Table 3. Energy gap of some solids
Material	Eg (eV)
Tl4Sn5S12	1.51
LiLaSiS4	3.71